Some typical values of the band gap are 3.15 eV for KYGeS4, 1.8 eV for K7NbAs4, 2.21 eV for K3Ta2S11 and 4.94 eV for K2HC3N3O3.